| Crystal | $E_g$ (eV) |
|---|---|
| NaAlSi | 0 |
| NiSi | 0 |
| V3Si | 0 |
| Ag8SiSe6 | 0.97 |
| Ce6Si4S17 | 2.56 |
| SrSi2O2N2 | 5.88 |
| Ag2CdSiS4 | 2.56 |
| SiP | 1.71 |
| LaN5Si3 | 4.5 |
| Mg2Ge0.6Si0.4 | 0.75 |